Researchers measured HfFeCl6 (P-31c) and found that its unit cell is a = 6.274 Å, c = 11.779 Å, 25.10 Å³ per atom.
Researchers measured KGd(PO3)4 (P21, powder, type III monoclinic) and found that its unit cell is a = 7.249 Å, b = 8.347 Å, c = 7.922 Å.
When NiAu2F8 (P21/c) is measured, the unit cell is 13.70 Å³ per atom.
When Si3Bi4O12 (I-43d) is measured, the unit cell is a = 10.287 Å, 14.32 Å³ per atom.